Sr2YNbO6 (P21/c, 293 K) | experimental | unit cell 14.05 Å³ per atom
ZrGe2 (Cmcm) | experimental | unit cell a = 3.789 Å, b = 14.975 Å, c = 3.761 Å, 17.78 Å³ per atom
TaNO (P21/c, powder) | experimental | unit cell a = 4.968 Å, b = 5.037 Å, c = 5.185 Å
LiMn2O4 (Fd-3m, powder) | experimental | unit cell a = 8.224 Å
Ti0.9956Bi0.0044O2 (I41/amd) | experimental | unit cell a = 3.787 Å, c = 9.504 Å
Ti2InC (P63/mmc, powder, 211 MAX phase, hexagonal, 300 K) | experimental | unit cell a = 3.133 Å, c = 14.1 Å
TiPdGe (P-62m) | experimental | unit cell a = 6.603 Å, c = 3.7 Å
InH6C2SeBr3 (Pnma, 120 K) | experimental | unit cell a = 13.449 Å, b = 10.233 Å, c = 6.787 Å, 17.96 Å³ per atom
ScFeGe (P-62m, hexagonal Fe2P-type) | experimental | unit cell a = 6.541 Å, c = 3.89 Å
HgI2 (I41/amd, 200 K) | experimental | unit cell a = 8.786 Å, c = 24.667 Å, 39.67 Å³ per atom
CaGeO3 (Pnma) | experimental | unit cell a = 5.269 Å, b = 7.445 Å, c = 5.261 Å, 10.32 Å³ per atom
Cs2UO2Cl4 (C2/m, 100 K) | experimental | unit cell a = 11.829 Å, b = 7.648 Å, c = 5.781 Å
AgI (P63mc) | experimental | unit cell a = 4.58 Å, c = 7.494 Å, 34.03 Å³ per atom
B2Os (Pmmn) | experimental | unit cell a = 2.872 Å, b = 4.684 Å, c = 4.076 Å, 9.14 Å³ per atom
Ca2GeO4 (Pnma, powder, olivine, Pnma setting, 300 K) | experimental | unit cell a = 11.404 Å, b = 6.794 Å, c = 5.242 Å
Hf9Ni11 (I4/m, polycrystal) | experimental | unit cell a = 9.801 Å, c = 6.532 Å